MnF2 is an insulator. Its gap is 9.0 eV.

KNiF3 has a gap of 6.2 eV.

The gap of LiBaF3 is about 9.8 eV.

$E_g$(LaS0.254Se0.746F) = 2.28 eV.